Bandgap
- V₂O₅: 2.24 eV
- Ba₅(BO₃)₃F: 5.3 eV
- SrSi₂O₂N₂: 5.88 eV
- Ba0.6Sr0.4TiO3: 3.1 eV
- ZnSnO₃: 3.5 eV
- ZnMoO₄: 3.22 eV
- BiMnVO₅: 1.8 eV
- Sr₂CdGe₂OS₆: 3.13 eV
- LaZnAsO: 1.5 eV
- Gd₂Ti₂O₇: 3.5 eV